| Material | Band gap (eV) |
|---|---|
| SrPtGe3 | 0 |
| PtNb | 0 |
| PtSb2 | 0.1 |
| PtSn4 | 0 |